Experimental results

Experiment gives BaCuSeF (P4/nmm, at about 300 K) an optical gap of 3.0 eV.
Experiments find that Ba2Si5N8 (Pmn21, at an unstated temperature, by diffuse reflection, on a powder) has an optical gap of 4.43 eV.
Experiments find that RbBe2BO3F2 (R32, UV absorption edge) has an optical gap of 7.75 eV.
Experiments find that Rb2TeBr6 (Fm-3m, optical) has an optical gap of 2.19 eV.
Experiment gives NaYS2 (R-3m, at room temperature, from photoluminescence excitation spectra, on an Eu-doped single crystal) an optical gap of 4.01 eV.
Experiments find that Sc2S3 (Fddd, at an unstated temperature, by diffuse reflectance, on a powder) has an optical gap of 2.53 eV.
Experiments find that V2O5 (Pmmn, nanostructure, orthorhombic alpha-V2O5, UV-Vis absorption, 300 K) has an optical gap of 2.14 eV.
Experiments find that Sn0.784Mg0.216O2 (P42/mnm, film, optical absorption) has an optical gap of 4.55 eV.
Experiment gives MgO2 (Pa-3, nanostructure, UV-Vis absorption) an optical gap of 4.41 eV.
Experiments find that Nb3Br8 (R-3m, layer-dimerized low-temperature phase, FTIR transmission spectroscopy) has an optical gap of 0.37 eV.
Experiments find that KYS2 (R-3m, at room temperature, from photoluminescence excitation spectra, on an Eu-doped single crystal) has an optical gap of 4.01 eV.
Experiments find that SnO1.961Cl0.039 (P42/mnm, film, UV-vis) has an optical gap of 3.82 eV.